- USi2Rh2 (I4/mmm): unit cell (experimental) a = 4.01 Å, c = 10 Å, 16.08 Å³ per atom
- Mn3B7BrO13 (Pca21): unit cell (experimental) a = 8.71 Å, b = 8.686 Å, c = 12.314 Å, 9.70 Å³ per atom
- Re0.89Fe0.11 (P63/mmc, film): unit cell (experimental) a = 2.752 Å, c = 4.433 Å
- C8H7N3O2 (P-1, 298 K): unit cell (experimental) 10.12 Å³ per atom
- AgPS3 (C2/m): unit cell (experimental) 21.13 Å³ per atom
- Be22Re (Fd-3m, powder): unit cell (experimental) a = 11.557 Å
- C10H5N (P-1, 100 K): unit cell (experimental) 10.24 Å³ per atom
- Cu10Fe2Sb4S13 (I-43m): unit cell (experimental) a = 10.363 Å